Reported measurements

Experiment gives B4C (R-3m, ceramic, rhombohedral boron carbide, 300 K) a Young's modulus of 442 GPa.
Experiment gives CeO2 (Fm-3m, polycrystal) a Young's modulus of 215 GPa.
Experiments find that Ta0.38Fe0.62 (P63/mmc) has a Young's modulus of 282 GPa.
Experiments find that W2C (P-31m, polycrystal) has a Young's modulus of 444 GPa.